Eg(Ba₂CaWO₆) = 3.6 eV.

The conduction band of BiFeWO₆ lies around 2.35 eV above its valence band.